iron diarsenide
Energy gap: 0.2 eV

cadmium diarsenide (CdAs2)
Energy gap: 1.0 eV

Nb3As
Energy gap: 0 eV

K7TaAs4
Energy gap: 1.8 eV

Ga2.5As1.5Se1.5
Energy gap: 1.6 eV

CaKFe4As4
Energy gap: 0 eV

In0.99Ga0.01As
Energy gap: 0.41 eV

K3Sm(AsS4)2
Energy gap: 2.2 eV

Ba2As2S5
Energy gap: 2.02 eV

RuAsS
Energy gap: 1.2 eV